LaScO₃ is an insulator whose band gap is 6.0 eV. What is the band gap of LaAl₃Pd₂? It has none, as it is a metal.